| Compound | Eg (eV) |
|---|---|
| GaAs0.2Sb0.8 | 0.68 |
| LaFe4Sb12 | 0 |
| CoSb3 | 0.23 |
| Na3Sb | 1.1 |